## SrCO3 (Pnma)
Experimental results
unit cell: a = 6.02 Å, b = 5.093 Å, c = 8.376 Å, 12.84 Å³ per atom